The band gap in TlPb2Br0.5I4.5 amounts to about 2.39 eV. Protactinium metal is a metallic conductor, and has no band gap. PrOs4P12 is metallic, so its band gap is 0 eV. Copper diphosphide (CuP2) exhibits a band gap of around 1.55 eV. Another example is ScV0.3P0.7O4, with a band gap of 3.94 eV. As0.19P0.81 has a 0.2 eV band gap.